AsRh has no band gap: it is a metal.

Rh3Y is a metal, with no band gap.

What is the band gap of Rh7B3? It has none, as it is a metal.

The band gap of B4Rh4Th is 0 eV, as it is metallic.

For Ca3Ge13Rh4, the band gap is zero.

Ge10Rh4Y5 has no band gap: it is a metal.

B4NdRh4 is a metal, with no band gap.

Another example is rhodium(III) sulfide (Rh2S3), with a band gap of around 0.8 eV.

For AgRhO2, $E_g$ = 1.7 eV.

Zr4Rh2O is metallic, so its band gap is 0 eV.